BGGSe (BaGa2GeSe6)
Bandgap: 2.22 eV

AGSe (AgGaSe2)
Bandgap: 1.8 eV

strontium thiogallate
Bandgap: 4.4 eV

gallium(II) sulfide
Bandgap: 2.5 eV

GaInP2
Bandgap: 1.9 eV

strontium gallate
Bandgap: 4.7 eV

PbGa2S4
Bandgap: 2.38 eV

gallium
Bandgap: 0 eV

Li5GaSe4
Bandgap: 3.2 eV

Na2Ga2SnS6
Bandgap: 2.29 eV